Some typical values of the bandgap are 0.9 eV for BaFMgBi and 4.2 eV for BaZr0.5Sn0.5O3.